Reported measurements

formula	unit cell (measured)
ZnH14C4S2N2O7 (P-1, 296 K)	9.02 Å³ per atom
YTaO4 (P2/c, powder)	a = 5.109 Å, c = 5.296 Å
NaY(WO4)2 (I41/a)	a = 5.205 Å, c = 11.282 Å
Yb(OH)2Cl (P21/m, 141 K)	a = 6.173 Å, b = 3.526 Å, c = 6.541 Å
Ba2Ca0.9Cu2.14O8Tl1.96 (I4/mmm)	a = 3.852 Å, c = 29.29 Å
Cs2CeCl6 (P-3m1)	a = 7.476 Å, c = 6.039 Å
Nb3Cl8 (P-3m1, powder, 300 K)	a = 6.746 Å, c = 12.281 Å
NaI (Fm-3m)	a = 6.473 Å, 33.90 Å³ per atom
SnTe (Fm-3m, powder)	a = 6.323 Å
C6H6O2NSCl (Cc, 299 K)	11.77 Å³ per atom
Sr5Sb3 (Pnma, 130 K)	a = 13.173 Å, b = 10.101 Å, c = 8.734 Å, 36.32 Å³ per atom
AgH3BrN (P21/m, 100 K)	a = 4.193 Å, b = 5.873 Å, c = 6.757 Å
CaCo1.085Ni0.785As2 (I4/mmm)	a = 4.022 Å, c = 10.094 Å
Bi4Se2S (R-3m, powder)	a = 4.224 Å, c = 39.94 Å
LaNiO3 (R-3c)	a = 5.454 Å, c = 13.101 Å, 11.25 Å³ per atom
CaZnSi2O6 (C2/c, 298 K)	11.10 Å³ per atom
Co2.96Mn1.04 (Im-3m, 10 nm)	a = 2.86 Å
C3BrF2 (P21/c, 120 K)	15.88 Å³ per atom
Cu3Sn (Pmmn, 298 K)	c = 4.78 Å
Ce2Si2O7 (P41)	a = 6.796 Å, c = 24.728 Å, 12.98 Å³ per atom
Ce2Ga9CoGe2 (P4/nmm, 173 K)	a = 5.958 Å, c = 15.014 Å, 19.04 Å³ per atom
C7H8CuIN2O2 (P-1, 296 K)	11.41 Å³ per atom
Sn0.956Pd2.972Cu0.072 (Pm-3m)	a = 3.968 Å
BaCu2Si2O7 (Pnma, orthorhombic, Pnma setting)	a = 6.862 Å, b = 13.178 Å, c = 6.897 Å